Eu2Ga3Ir has no band gap: it is a metal.

Ba8Al2IrO14's band gap is 0.7 eV.

IrSi3As3 is a semiconductor with a band gap of around 1.2 eV.

LaIrSi is a metal (E_g = 0 eV).

Ge7Ir3 is a metallic conductor, and has no band gap.

For IrMo3, the band gap is zero.

IrTi is a metal, with no band gap.

SrIrO3 has no band gap: it is a metal.

Nb0.6Ir0.4 is a metallic conductor, and has no band gap.

The band gap of Bi2Ir is 0 eV, as it is metallic.